CaRbFe4As4 is a metal, with no band gap.

The conduction band of GeAs2 lies 1.06 eV above its valence band.

For CaPtAs, the band gap is zero.

What is the band gap of As? It is about 0.3 eV.

RbEr2AsS7 has a wider band gap (2.42 eV) than CeRu4As12 (0.1 eV).